Laboratory data

formula, source, unit cell
"Sc3OsC4 (Immm, 293 K)", experimental, "a = 3.33 Å, b = 4.48 Å, c = 12.36 Å"
LiZnFeF6 (P42/mnm), experimental, a = 4.67 Å